Cd2GaAgS4 possesses an energy gap of approximately 2.28 eV. How wide is the energy gap in Zn0.97Cd0.03Se? It's around 2.66 eV. Rb2CdP2Se6 exhibits an energy gap of approximately 2.58 eV. Cd4GeSe6's energy gap is 1.77 eV. For CsCdTbSe3, $E_g$ = 2.67 eV. The conduction band of Cd0.89Mn0.11Te lies 1.75 eV above its valence band.